What is the bandgap of Zr0.25Nb0.75? It has none, as it is a metal. The bandgap of BaHf0.176Zr0.824S3 (1.88 eV) is narrower than that of BaZr0.96Fe0.04O3 (3.4 eV). For zirconium trisulfide, E_g = 2.1 eV. The accepted value for the bandgap of zirconium pentatelluride is 0.07 eV. For W2Zr, the bandgap is zero. Zr5Pt3 is metallic, so its bandgap is 0 eV. The bandgap of Ba2ZrTiO6 is 3.3 eV. The bandgap of Ge2Zr is 0 eV, as it is metallic. Take the bandgap of Zn2NBr to be around 3.28 eV.